Measured properties

## K (Im-3m): Formation energy of one vacancy in bcc potassium (positive: energy needed to create the vacancy)
Experimental results
value: 0.0287 Ry